Energy gap
- SrFe₄As₁₂: 0 eV
- PrFeO₃: 1.99 eV